| Crystal | Band-gap energy (eV) |
|---|---|
| cesium molybdenyl iodate | 3.1 |
| La₂MoO₆ | 3.65 |
| Mo₆I₂S₆ | 0 |
| HoMo₆S₈ | 0 |
| Sr₂MoO₄ | 0 |
| Ge0.969Ga0.026Mo0.005O2 | 4.6 |
| Mo₇Ir₃ | 0 |
| Mo₆Te₈ | 0 |
| molybdenum diboride | 0 |
| TlMo₆O₁₇ | 0 |